ZrMo2 is metallic, so its gap is 0 eV.

BaHf0.057Zr0.943S3 is known to have a gap of 1.87 eV.